Au₅Al₂ has no energy gap: it is a metal.

The accepted value for the energy gap of Ce₃Sb₄Au₃ is 0.07 eV.

CuAuSe₄'s energy gap is 0.52 eV.

The energy gap of BaAu₂S₂ is 2.49 eV.